Values from experiment

V2Cd(P2O7)2 (P-1) | measured | unit cell a = 4.783 Å, b = 6.97 Å, c = 7.764 Å
RbPH2O4 (P21/m) | measured | unit cell 13.58 Å³ per atom
CeCd3P3 (P63/mmc, powder, hexagonal ScAl3C3-type) | measured | unit cell a = 4.283 Å, c = 21.002 Å
C7H6N4S (P-1, 100 K) | measured | unit cell 11.13 Å³ per atom
C7Cl5 (P-1, 100 K) | measured | unit cell 17.00 Å³ per atom
Ba6B3SbS12 (P21/c, 293 K) | measured | unit cell 25.59 Å³ per atom
BaNb2O6 (P21/c) | measured | unit cell 13.86 Å³ per atom
NbFeTe2 (Pmna) | measured | unit cell a = 7.922 Å, b = 7.239 Å, c = 6.243 Å, 22.38 Å³ per atom
C (P63/mmc, monolayer, graphene, 300 K) | measured | unit cell a = 2.447 Å
NiH4C6N2Cl2 (Pm, 298 K) | measured | unit cell 13.30 Å³ per atom
Ce2Zn5Pb (Cmcm, 200 K) | measured | unit cell a = 4.514 Å, b = 16.751 Å, c = 9.159 Å, 21.64 Å³ per atom
LiPd2Pb (Fm-3m) | measured | unit cell a = 6.384 Å
K2MoCl5O (Pnma) | measured | unit cell a = 13.43 Å, b = 9.802 Å, c = 6.895 Å, 25.21 Å³ per atom
RbCd13 (Fm-3c) | measured | unit cell a = 13.84 Å
Gd2CCl2 (P-3m1) | measured | unit cell a = 3.763 Å, c = 9.459 Å, 23.20 Å³ per atom
Mg2V2O7 (P-1, powder) | measured | unit cell a = 4.928 Å, b = 5.416 Å, c = 10.67 Å
LaNb0.75Sb0.25O4 (C2/c, 313 K) | measured | unit cell c = 5.31 Å
NaH3C3SNO3F3 (Pnma, 173 K) | measured | unit cell a = 20.045 Å, b = 7.683 Å, c = 4.92 Å, 12.63 Å³ per atom
La2FeCoO6 (R-3c) | measured | unit cell a = 5.491 Å, c = 13.231 Å
CuCN7H (P212121, 173 K) | measured | unit cell a = 6.731 Å, b = 7.481 Å, c = 9.652 Å, 12.15 Å³ per atom
LiB5H2O9 (P21/c) | measured | unit cell 10.04 Å³ per atom
ThSO (P4/nmm) | measured | unit cell a = 3.95 Å, c = 6.74 Å
Mn7C3 (Pnma) | measured | unit cell a = 4.546 Å, b = 6.959 Å, c = 11.976 Å, 9.47 Å³ per atom
Zr3Co (Cmcm) | measured | unit cell a = 3.27 Å, b = 10.84 Å, c = 8.95 Å, 19.83 Å³ per atom
PbZr0.53Ti0.47O3 (P4mm, powder, tetragonal perovskite) | measured | unit cell a = 4.057 Å, c = 4.109 Å
C5H7ONI2 (P21/c, 120 K) | measured | unit cell 14.56 Å³ per atom
TbSi2Rh2 (I4/mmm) | measured | unit cell a = 4.03 Å, c = 9.95 Å, 16.16 Å³ per atom
Pt3Rh (Fm-3m) | measured | unit cell a = 3.882 Å
Gd3Co29Si4B10 (P4/nmm) | measured | unit cell a = 11.209 Å, c = 7.871 Å, 10.75 Å³ per atom
MgGa1.99Cr0.01O4 (Fd-3m, doped, partially inverse spinel, 300 K) | measured | unit cell a = 8.28 Å
HoTe (Fm-3m) | measured | unit cell a = 6.049 Å, 27.67 Å³ per atom
KFeP2O7 (P21/c) | measured | unit cell 13.10 Å³ per atom